CeRuSi
Gap: 0 eV

CeOs4P12
Gap: 0.3 eV

Ce3Pt3Sb4
Gap: 0.08 eV

CeIrAl4Si2
Gap: 0 eV

CeCrB4
Gap: 0 eV

cerium metal
Gap: 0 eV

CsPbBr2.4Cl0.6
Gap: 2.41 eV

NaBa4Ge3S10Cl
Gap: 3.49 eV

Ag5P(S2Cl)2
Gap: 2.71 eV

copper(I) tetrachloroaluminate (CuAlCl4)
Gap: 4.39 eV